| Crystal | $E_g$ (eV) |
|---|---|
| Ti₂SC | 0 |
| Ti₂InC | 0 |
| Ti0.95Zr0.05O2 | 2.81 |
| KLaTiO₄ | 4.09 |
| TiOCl | 1.8 |
| TiH₂ | 0 |